- VAu4 (I4/m, for V): ordered moment (experimental) 1 μB
- ErP (Fm-3m, powder, for Er): ordered moment (experimental) 5.7 μB
- Gd(Co2B)6 (R-3m, for Co): ordered moment (experimental) 0.42 μB
- CaCrO3 (Pnma, perovskite, for Cr): ordered moment (experimental) 1.2 μB
- Sr2MnCuSO3 (P4/nmm, powder, for Mn): ordered moment (experimental) 2.83 μB
- ErMn6Sn6 (P6/mmm, for Mn): ordered moment (experimental) 2.21 μB
- Nd2Ir2O7 (Fd-3m, powder, pyrochlore, for Ir): ordered moment (experimental) 0.34 μB
- UCuPO (P4/nmm, powder, for U, 2 K): ordered moment (experimental) 2.42 μB
- Fe2.78GeTe2 (P63/mmc, for Fe, 2 K): ordered moment (experimental) 1.08 μB
- Mn3Pt (Pm-3m, powder, for Mn, 77 K): ordered moment (experimental) 3 μB
- PrFe2Si2 (I4/mmm, polycrystal, for Pr): ordered moment (experimental) 1.41 μB
- HoTiSi (P4/nmm, give or take 0.3, at 2 K, by neutron diffraction, on a powder, for Ho): ordered moment (experimental) 9.4 μB